With a forbidden gap of 0.24 eV, Ca2Os2O7 is a narrow-gap material. Ca3B6Rh8 is a metal, with no forbidden gap. Consider CaI2, which has a forbidden gap of approximately 6.0 eV. How wide is the forbidden gap in Ca2Si5N8? It's 4.96 eV. Sr2CaTeO6 exhibits a forbidden gap of 3.75 eV. Consider Ca2Si, which has a forbidden gap of approximately 0.9 eV. With a forbidden gap of 4.5 eV, Ca2InSbO6 is a wide-gap material. The forbidden gap of CaZn2N2 (1.9 eV) is narrower than that of Ca2PbO4 (2.94 eV). CaRh2 has no forbidden gap: it is a metal.